LaMg is metallic, so its bandgap is 0 eV. Krypton has a wider bandgap (11.61 eV) than LaNb3O9 (3.22 eV). The conduction band of K3WO3F3 lies about 4.3 eV above its valence band. For potassium dithioferrate (KFeS2), the bandgap is 0.35 eV. E_g(K2Pb3C3O9F2) = 4.32 eV.